NdCrO3 is a wide-gap material with a band gap of 3.1 eV.

Na2Cr3As3 is a metal (E_g = 0 eV).

The band gap of Cr5Si3 is 0 eV, as it is metallic.

Consider CrNbO4, which has a band gap of around 2.39 eV.